| Material | Forbidden gap (eV) |
|---|---|
| HfSe3 | 1.02 |
| HfOs2 | 0 |
| HfMo2 | 0 |
| Ba4Hf1.056Zr2.944S12 | 1.88 |
| Hf3Co(CuS4)2 | 0.22 |
| AsHfOs | 0 |
| Hf0.75Nb0.25 | 0 |
| NiHf2 | 0 |
| HfRh3 | 0 |
| Li2HfTeO6 | 3.98 |